| Compound | Eg (eV) |
|---|---|
| LaOBr | 5.35 |
| LaGa2 | 0 |
| La4As3 | 0 |
| LaCo2AsN | 0 |